Tl5Te3
Band gap: 0 eV

TlSbP2Se6
Band gap: 1.68 eV

Nb3Tl
Band gap: 0 eV

Tl2TeI6
Band gap: 1.47 eV

Tl2Sn(AsS3)2
Band gap: 1.68 eV

thallium antimony disulfide (TlSbS2)
Band gap: 1.56 eV

thallium indium diselenide
Band gap: 1.21 eV

AgTlTe2
Band gap: 0.6 eV

Tl2Mo6Se6
Band gap: 0 eV

thallium indium ditelluride
Band gap: 0.86 eV